Ba2Si5N8
Bandgap: 4.43 eV

EuCu2SiS4
Bandgap: 2.36 eV